| Compound | E_g (eV) |
|---|---|
| Y4GaSbS9 | 2.06 |
| Y2C2Cl2 | 0 |
| Y4O4Se2.83 | 1.28 |
| yttrium sulfide | 2.58 |